Band gap
- Co₂MnSi: 0 eV
- CoTa₂: 0 eV
- CoGe₂: 0 eV
- BaCo₂As₂: 0 eV